The band gap of Li0.02Mg0.99Zr0.99N2 is around 2.0 eV.

Take the band gap of LiH3(SeO3)2 to be 4.9 eV.

Another example is Li2In2SiS6, with a band gap of 3.61 eV.

BiLi has a band gap of 0 eV. It is a metal.